Reported measurements

Measurements on SnMoO4 (P213, nanostructure) yield a highest zone-centre phonon of 911 cm⁻¹.